FeOCl
Forbidden gap: 1.9 eV

Ba₂FeBiS₅
Forbidden gap: 1.28 eV

Fe₂B₂O₅
Forbidden gap: 3.6 eV

GaF₃
Forbidden gap: 9.8 eV

RbGaGeS₄
Forbidden gap: 3.26 eV

Ga1.4In0.6O3
Forbidden gap: 3.98 eV